Another example is Sc₂Se₃, with a band gap of around 2.13 eV.

TlErP₂Se₆ is characterized by a band gap of around 2.13 eV.

CdGa₂Se₄ is a semiconductor whose band gap is 2.43 eV.

With a band gap of approximately 1.01 eV, Cu1.95Zn1.1Sn0.96Se4 is a semiconductor.